Sr4V2(Se2O7)3
Forbidden gap: 2.66 eV

strontium orthoplumbate
Forbidden gap: 1.75 eV

Sr2ZnGe2O7
Forbidden gap: 4.31 eV

BaSrTa2(NO2)2
Forbidden gap: 1.95 eV